Values from experiment

PrRh2Si2 (I4/mmm, by magnetic susceptibility, on a single crystal) | measured | direction of the moments along c
Fe5SiB2 (I4/mcm, below 140 K, by Mössbauer spectroscopy) | measured | direction of the moments in the basal plane